Band-gap energy
- PbFe2Te4: 0.55 eV
- Pb5(VO4)3Cl: 2.99 eV
- KPb2Br5: 4.12 eV
- PbGa2S4: 2.38 eV
- Pb2Pd: 0 eV
- Pb3Zr5: 0 eV
- lead chloride fluoride: 5.2 eV
- Pb3Na: 0 eV
- Pb2GeS4: 2.29 eV
- Pb3.0SBr2.6I1.5: 2.33 eV